Consider Cs₃Cu₂I₅, which has a band gap of 3.8 eV. NaCu₂O₂ is a semiconductor. Its band gap is 2.25 eV. Cu2.06Zn1.02Ge0.57Si0.41Se4 is a semiconductor with a band gap of approximately 1.54 eV. What is the band gap of Cu2ZnSnS1.84Se2.16? It is 1.27 eV. UCuSn has a band gap of 0 eV. It is a metal. It takes about 2.07 eV to lift an electron across the band gap of Na₃CuSnSe₄. E_g(Cu₃YS₃) = 1.78 eV. The band gap of Cu₃AsS₄ (1.24 eV) is narrower than that of CuGaSSe (2.08 eV). NdCuO₂ exhibits a band gap of 3.14 eV.